Table 3. Band gap of some solids
Material	$E_g$ (eV)
W3Re	0
Gd3WO6Cl3	3.65
xenon (Xe)	9.3
yttrium titanium oxysulfide (Y2Ti2O5S2)	1.9
YOs4P12	0
Y2Mo4O15	3.5